K2Ce(PO4)2 is characterized by a bandgap of around 2.46 eV. The conduction band of CeVO4 lies about 1.8 eV above its valence band. CeNiIn4 has no bandgap: it is a metal. The conduction band of CeRu4As12 lies 0.1 eV above its valence band.